Reported measurements

composition	magnetic order (experimental)
LiV(GeO3)2 (P21/c, down to 1.7 K, by nuclear magnetic resonance, on a polycrystal and single crystals)	antiferromagnetic
Cr3Te4 (C2/m, with a weak antiferromagnetic component)	ferromagnetic
SrVO3 (Pm-3m)	none
Fe1.6Co0.4MnSi (Fm-3m, L2_1 full Heusler, 300 K)	ferromagnetic
Nb2O2F3 (P-1, below 90 K, by magnetic susceptibility)	none
LaMn2Si2 (I4/mmm, canted, with large antiferromagnetic components too, at 3 K, by neutron diffraction, on a powder)	ferromagnetic
BaFeF4 (Cmc21, at low temperature)	antiferromagnetic
CeCoGe2 (Cmcm, with about 4% of the cobalt missing, down to 0.02 K, by electrical resistivity, on a single crystal)	none
LiFeW2O8 (C2/c, in a cycloidal pattern, at 5 K, by neutron diffraction, on a powder)	antiferromagnetic
ThCo5 (P6/mmm, by polarised neutrons)	ferromagnetic
DyMnO3 (Pnma, of the Dy moments, incommensurate for Mn and commensurate for Dy, at 2.4 K, by neutron diffraction, on a single crystal, for Dy)	antiferromagnetic
CsPd2F5 (Imma, with a weak ferromagnetic component, at 4 K, by neutron diffraction, on a powder)	antiferromagnetic
Cr2B (Fddd, down to 2 K, by magnetisation measurements, on a polycrystal)	none
As2NiU (P4/nmm, of the U moments, by neutron diffraction, for U)	antiferromagnetic
MnSnAu (F-43m)	ferromagnetic
KAgF3 (Pnma, powder, orthorhombic distorted perovskite, 2 K)	antiferromagnetic